Table 7. Band gap of some solids
Material	E_g (eV)
Co₄La₃Sn₁₃	0
LaRh₃Si₂	0
LaNiBN	0
K₂La₂Ti₃O₁₀	3.6
La₄Bi₃	0
KLaGeS₄	3.4